Band gap
- SnSe0.87S0.1I0.03: 0.93 eV
- Nb₃Se₁₂I: 0.2 eV